Ba3In2O5Cu2S1.5Se0.5 is a semiconductor whose band gap is about 1.65 eV.

Pr0.5Sr0.5MnO3 has a wider band gap (0.3 eV) than MnO2 (β) (0.26 eV).

For Sr2MoO4, the band gap is zero.

Bi2ZnOB2O6 exhibits a band gap of approximately 3.03 eV.

Bi2InTaO7 exhibits a band gap of about 2.81 eV.

Sr2ZnGe2O7 possesses a band gap of about 4.31 eV.

PbSeO4 has a 4.3 eV band gap.

GdNbO4 exhibits a band gap of about 4.93 eV.

Consider BiCoO3, which has a band gap of approximately 1.7 eV.